The conduction band of Na2CaV4O12 lies around 2.92 eV above its valence band.

With a band gap of approximately 3.1 eV, lithium metavanadate is a wide-gap material.

What is the band gap of V3Pd? It has none, as it is a metal.

RhV3 is a metal (E_g = 0 eV).

Take the band gap of BaV2SeO8 to be approximately 2.13 eV.

The band gap of V3AsN is 0 eV, as it is metallic.